MnO is a wide-gap material. Its band gap is about 3.6 eV. Ba₂In₂Si₃O₁₀S has a 4.64 eV band gap. For Ti₄O₇, the band gap is 0.25 eV. For AgMnO₂, the band gap is approximately 1.43 eV.